With a forbidden gap of 4.93 eV, HoNbO₄ is a wide-gap material. Nb0.78Ta0.22CuO3 exhibits a forbidden gap of around 1.97 eV.